Band-gap energy
- NdS: 0 eV
- NdCrO3: 3.1 eV
- Nd2Se3: 1.6 eV
- Nd: 0 eV
- NdGaO3: 3.8 eV
- NdInO3: 4.13 eV